[lab-measured] MnAlGe (P4/nmm): Mn fraction x in (Cr1-xMnx)AlGe at which the spontaneous magnetisation and the ferromagnetic Curie temperature are highest (x = 1 is pure MnAlGe, so both peak with 20% of the Mn replaced by Cr): value = 0.8 Mn fraction x in (Cr1-xMnx)AlGe